The energy gap is 9.4 eV for LiCl, 2.2 eV for Li2CdSnSe4, 0 eV for CaLiAu, 7.56 eV for LiBO2, 5.47 eV for Li2MgGeO4, 3.71 eV for LiLaSiS4, 3.9 eV for Li2SrTa2O7, 3.27 eV for Li0.5Zn0.5Ge1.5Ga0.5N3, 2.23 eV for LiCu3TiS4 and 3.58 eV for LiLu(MoO4)2.